CdGeAs2 (I-42d): Approximate solubility limit of Mn on the Cd site, as x in melt-grown Cd(1-x)Mn(x)GeAs2 (homogeneous up to x = 0.037, with MnAs clusters seen above x = 0.05) | experimental | value 0.04 Mn fraction x of Cd sites